| Material | Band-gap energy (eV) |
|---|---|
| Sr2CoGe2S6O | 2.77 |
| Ca3Ir4Ge4 | 0 |
| CsBiGeS4 | 2.28 |
| GeSnS3 | 2.23 |